composition, source, value [% per unit B/Pd ratio]
"Pd (Fm-3m): Relative increase of the lattice constant of fcc Pd per unit B/Pd atomic ratio of interstitial boron (linear up to B/Pd = 0.23, extrapolated to one B per Pd; positive means expansion)", measured, 17